Lithium metagermanate (Li2GeO3) is known to have a band gap of 6.0 eV. Take the band gap of strontium magnesium molybdate (Sr2MgMoO6) to be about 2.7 eV. What is the band gap of SrGe2O3S2? It is 3.73 eV. NaIn0.9Fe0.1O2 has a band gap of 2.8 eV. Take the band gap of Mg(SbO3)2 to be approximately 4.05 eV. Another example is CsBe2BO3F2, with a band gap of 8.23 eV.